| Material | $E_g$ (eV) |
|---|---|
| Cs3ZnI5 | 4.33 |
| CsPbBr1.5Cl1.5 | 2.72 |
| Cs2Cd3Te4 | 2.45 |
| Cs2SnCl2.57Br3.43 | 3.51 |
| Cs2Sn2Br3I3 | 1.56 |
| Cs3Sb | 1.6 |
| CsIn0.33W1.67O6 | 3.5 |
| Cs2NaLa0.995Ce0.005Br6 | 5.95 |
| Cs2PbI2Cl2 | 3.04 |
| CsAgSe4 | 1.63 |